Table 5. Band gap of some solids
Material	E_g (eV)
Ta3PbS6	0
Sr5Ta4O15	4.75